Measured properties

compound, source, saturation moment per atom [μB]
"GdMn6Sn6 (P6/mmm, powder, 4.2 K)", experimental, 0.45
"EuIn2P2 (P63/mmc, hexagonal layered Zintl phase)", experimental, 1.4